For BiOBr0.125I0.875, Eg = 1.75 eV.

C₂H₈CdI₂N₄S₂ exhibits a band gap of approximately 3.83 eV.

Cobalt(II) iodate is known to have a band gap of approximately 3.7 eV.

The band gap of SnSe0.87S0.1I0.03 is 0.93 eV.

Bismuth monoiodide possesses a band gap of 0.14 eV.

The accepted value for the band gap of cadmium iodide is around 3.5 eV.